Table 8. Band gap of some solids
Material	E_g (eV)
thoria	5.75
CsCa2Nb3O10	3.65
NdCuO2	3.14
lithium hexatitanate	3.52